Reported measurements

compound, source, value [K]
"CeGa6Pd (P4/mmm): Néel temperature (antiferromagnetic order, Ce moments along c) at ambient pressure; it stays nearly unchanged under hydrostatic pressure up to 2.2 GPa", lab-measured, 5.2
Fe2B (I4/mcm): Curie temperature of bulk Fe2B: the Fe spins order ferromagnetically (parallel) below it and are paramagnetic above it, lab-measured, 1015
"Sr2LiCoN2 (P42/mnm): Weiss temperature from a Curie-Weiss fit above about 75 K, with the field parallel to c (positive means net ferromagnetic coupling between the Co moments)", lab-measured, 42
"BaTiO3 (P4mm): Ferroelectric Curie temperature with half of the Ba replaced by Pb (Ba0.5Pb0.5TiO3), up from 393 K for pure BaTiO3", lab-measured, 623
"VO2 (P42/mnm, polycrystal): Temperature of the metal-insulator transition on heating, from the V-V dimerised monoclinic M2 phase to rutile, with 10% of V replaced by Ti (342 K for undoped VO2 in the same work)", lab-measured, 350
"BeAu (P213): Temperature of the structural phase transition of BeAu from the FeSi type (P2_13, stable below it and at room temperature) to the CsCl type (stable above it)", lab-measured, 860
"Mn2AlB2 (Cmmm): Neel temperature (antiferromagnetic order) with 13% of the Mn in Mn2AlB2 replaced by Fe, up from 315 K undoped", lab-measured, 340
"Cr (Im-3m): Néel temperature (incommensurate spin-density-wave antiferromagnetic order) of pure Cr, the 0 at.% V reference of a V-doping series", lab-measured, 311